Researchers measured Cs2MgGe3Se8 (P212121, 293 K) and found that its unit cell is a = 7.663 Å, b = 12.724 Å, c = 17.772 Å, 30.95 Å³ per atom. Researchers measured TaB (Cmcm, polycrystal) and found that its unit cell is a = 3.279 Å, b = 8.67 Å, c = 3.155 Å. When Co2MnTeO6 (R-3, rhombohedral Mn3TeO6 type, hexagonal setting, 300 K) is measured, the unit cell is a = 8.712 Å, c = 10.563 Å. When ErOCl (P4/nmm, powder) is measured, the unit cell is a = 3.88 Å, c = 6.579 Å. When Yb2FeS4 (Fd-3m) is measured, the unit cell is a = 10.838 Å, 22.73 Å³ per atom. Researchers measured NaSi (C2/c, 293 K) and found that its unit cell is 24.23 Å³ per atom. When BiPt (P63/mmc) is measured, the unit cell is a = 4.315 Å, c = 5.49 Å, 22.13 Å³ per atom. When Zn0.8525Cd0.1475S (P63mc) is measured, the unit cell is a = 3.868 Å. When CrCoC12NO8F2 (P-1, 193 K) is measured, the unit cell is 15.18 Å³ per atom. When Re2S2O13 (Pbcm, 153 K) is measured, the unit cell is a = 7.154 Å, b = 7.162 Å, c = 16.855 Å, 12.70 Å³ per atom. Researchers measured LaRu2 (Fd-3m) and found that its unit cell is a = 7.703 Å, 19.05 Å³ per atom. When Pr3TiSb5 (P63/mcm, 295 K) is measured, the unit cell is a = 9.383 Å, c = 6.216 Å, 26.33 Å³ per atom. When Cs3VCO8 (Cm, 296 K) is measured, the unit cell is 18.91 Å³ per atom. When Mg0.92Cu0.08Al2O4 (Fd-3m, cubic spinel, 300 K) is measured, the unit cell is a = 8.087 Å. Researchers measured Fe2.83O4 (Fd-3m) and found that its unit cell is a = 8.383 Å. When CdBiClO2 (P21/m, 293 K) is measured, the unit cell is 18.65 Å³ per atom.